{"formula": "Fe3Sn2 (R-3m, 100 K): Approximate pressure at which, on compression at 100 K, the c-axis ferromagnetic signal of Fe3Sn2 (XMCD in 1.3 T) falls to the level of the low-temperature state, read as the moments tilting away from c rather than shrinking", "source": "measured", "value [GPa]": 10}
{"formula": "BRu (P-6m2): Zero-pressure bulk modulus B0 = -V dP/dV, the resistance of the cell volume to pressure: lower end of the experimental range 261-275 GPa quoted from one study (with B' between 4 and 5.2)", "source": "measured", "value [GPa]": 261}
{"formula": "BaTi(SiO3)3 (P-6c2): Axial modulus Ka of the a axis under hydrostatic pressure from 0 to 4.1 GPa, defined as one third of the inverse linear compressibility, so a shrinks as d(ln a)/dP = -1/(3 Ka) at zero pressure", "source": "measured", "value [GPa]": 108.1}
{"formula": "PtO2 (Pa-3): Slope of pressure against fractional volume decrease (bulk modulus, -V dP/dV) of pyrite-type PtO2 under uniform compression, not biaxial strain; positive means the cell shrinks as pressure rises; uncertainty 4 GPa", "source": "measured", "value [GPa]": 314}
{"formula": "SiO2 (P3121, 873 K): Elastic constant C11 of quartz after heating changes it from the trigonal low form (P3121/P3221) to the hexagonal high form (beta, P6222/P6422), at 600 °C. An absolute value, not a difference; up from a mean measured 86.6 GPa for low quartz at room temperature", "source": "measured", "value [GPa]": 115}
{"formula": "WSe2 (P-6m2, nanostructure, 1 layer, 295 K): Approximate hydrostatic pressure at which the conduction-band Λ valley of monolayer WSe2 crosses below the K valley, turning the gap from direct to indirect, at room temperature", "source": "measured", "value [GPa]": 2.25}
{"formula": "Li2MnO3 (C2/m): Approximate pressure at which compressed Li2MnO3 undergoes a second-order transition from its ambient structure to a lower-symmetry monoclinic P21/n phase", "source": "measured", "value [GPa]": 2.3}
{"formula": "LaGaO3 (Pnma, powder, orthorhombic perovskite to rhombohedral perovskite): orthorhombic to R-3c", "source": "measured", "value [GPa]": 2.5}
{"formula": "SrCo2As2 (I4/mmm, powder, tetragonal to collapsed tetragonal, 7 K): onset of tetragonal to collapsed-tetragonal transition; coexistence up to about 18 GPa", "source": "measured", "value [GPa]": 6}
{"formula": "MoP (P-6m2, powder): Zero-pressure bulk modulus from the fall of cell volume under hydrostatic pressure below 25.3 GPa at room temperature (Birch-Murnaghan fit, B0' fixed at 4, V0 = 28.852 A^3)", "source": "measured", "value [GPa]": 213}
{"formula": "LaRu2P2 (I4/mmm, ThCr2Si2-type tetragonal to collapsed tetragonal, 300 K): tetragonal to collapsed tetragonal transition at 300 K", "source": "measured", "value [GPa]": 4.6}
{"formula": "Si (Fd-3m, powder): Zero-pressure bulk modulus of Si after the change from the diamond structure to BC8 (Si-III, Ia-3): 120 ± 10 GPa. This is the modulus of the BC8 phase itself, not a difference; it is higher than the 101.5 GPa that the same table lists for diamond Si from separate work", "source": "measured", "value [GPa]": 120}
{"formula": "InSe (C2/m, powder): Zero-pressure bulk modulus B0 of monoclinic InSe, the starting phase, from one equation-of-state fit (B0' = 5.4) that also covers its continuous change to a tetragonal form at 19 GPa. It is the absolute value, lower than the 51.2 GPa listed for rocksalt InSe", "source": "measured", "value [GPa]": 44}
{"formula": "InTe (Fm-3m): Approximate pressure at which rock-salt (Fm-3m) InTe transforms to the primitive cubic CsCl-type (Pm-3m) phase on compression", "source": "measured", "value [GPa]": 15}
{"formula": "Fe (Im-3m, 300 K): Adiabatic bulk modulus (Voigt average of measured single-crystal constants) of iron after the change from bcc to hcp (epsilon), under 24 GPa of pressure at 300 K; the value for the hcp phase itself, not a difference", "source": "measured", "value [GPa]": 284}
{"formula": "C (Fd-3m): Volume compression of diamond under hydrostatic pressure up to 140 GPa, given as the zero-pressure bulk modulus K0 = -V dP/dV (positive: volume shrinks as pressure rises) of a Vinet fit with V0 = 3.4170 cm3/mol and K0' = 3.0; uncertainty 1 GPa; ruby pressure scale", "source": "measured", "value [GPa]": 446}
{"formula": "ZnO (P63mc, wurtzite (B4) to rocksalt (B1)): B4 to B1, tabulated experimental value", "source": "measured", "value [GPa]": 9.5}
{"formula": "SnO2 (Pa-3, powder): Pressure at which Pnnm (CaCl2-type) SnO2 converted fully to the Pa-3 phase on compression with laser annealing (below about 1000 K), taken as the lower end of the Pa-3 stability range. Pa-3 is the more stable above it; not a reversed equilibrium boundary", "source": "measured", "value [GPa]": 17.5}
{"formula": "MoTe2 (Pmn21, 1T' (monoclinic) to Td (orthorhombic)): critical pressure where the Td to 1T' structural transition is suppressed at low temperature", "source": "measured", "value [GPa]": 0.9}
{"formula": "PrO2 (Fm-3m, powder, 295 K): Zero-pressure bulk modulus B0 = -V dP/dV of fluorite PrO2, from a third-order Birch-Murnaghan fit (with B0' = 4.8) to the room-temperature shrinking of the cubic cell under pressure up to 35 GPa; uncertainty 8 GPa", "source": "measured", "value [GPa]": 187}
{"formula": "C18H12 (C2/c): Approximate pressure on compression at which chrysene's Raman modes change in frequency shift and intensity, attributed to a change of molecular packing; X-ray diffraction shows the ambient crystal structure persisting through it to at least 20.2 GPa", "source": "measured", "value [GPa]": 6.6}
{"formula": "Ti (Im-3m, powder): Pressure at which titanium becomes body-centred cubic (beta, Im-3m) on compression at room temperature, by a first-order transition from the orthorhombic delta phase (Cmcm) with a volume drop of under 1%", "source": "measured", "value [GPa]": 243}
{"formula": "NbN (Fm-3m, powder): Resistance of the cell volume to hydrostatic pressure: zero-pressure bulk modulus B0 = -V dP/dV from the measured equation of state of rock-salt NbN (positive means the volume shrinks as pressure rises)", "source": "measured", "value [GPa]": 348}
{"formula": "Ti (P6/mmm): Zero-pressure bulk modulus K0 = -V dP/dV of omega-Ti from its compression at pressures up to about 8 GPa (Birch-Murnaghan fit); uncertainty 3 GPa", "source": "measured", "value [GPa]": 107}
{"formula": "CdS (P63mc, powder): Pressure at which wurtzite CdS begins to transform to the rock-salt structure on compression at room temperature (starts at 2.6 GPa, complete at 3.4 GPa)", "source": "measured", "value [GPa]": 2.6}
{"formula": "Mg3Bi2 (P-3m1, powder, trigonal CaAl2Si2-type to monoclinic C2/m, 300 K): P-3m1 to C2/m, onset on compression", "source": "measured", "value [GPa]": 4}
{"formula": "V2O3 (R-3c, corundum to monoclinic metal, 300 K): onset pressure of the monoclinic metal phase", "source": "measured", "value [GPa]": 32.5}
{"formula": "InAs (F-43m): Pressure at which InAs transforms from zinc blende (F-43m) to rock salt (Fm-3m) on increasing pressure (uncertainty 0.5 GPa)", "source": "measured", "value [GPa]": 7.5}
{"formula": "Sn(PbO2)2 (P42/mbc, powder): Bulk modulus of the ambient-pressure phase of Pb2SnO4 from its volume between 0 and 10.4 GPa (second-order Birch-Murnaghan fit, V0 fixed); the pseudo-tetragonal cell distorts strongly to orthorhombic Pbam over this range", "source": "measured", "value [GPa]": 36}
{"formula": "Bi2Se3 (R-3m, powder, rhombohedral R-3m, 9 K): R-3m to monoclinic C2/m", "source": "measured", "value [GPa]": 12}
{"formula": "LiInSe2 (Pna21): Applied pressure (all-round compression, not biaxial strain) at which orthorhombic beta-NaFeO2-type LiInSe2 transforms to the cubic NaCl-type structure on raising the pressure", "source": "measured", "value [GPa]": 4.2}
{"formula": "CdTe (Fm-3m): Pressure at which Cd1-xZnxTe transforms from zinc blende (B3) to rock salt (B1) with 55% of the Cd replaced by Zn (x = 0.55); it rises linearly with x from 3.4 GPa in pure CdTe, so Zn makes the rock-salt phase harder to reach", "source": "measured", "value [GPa]": 7}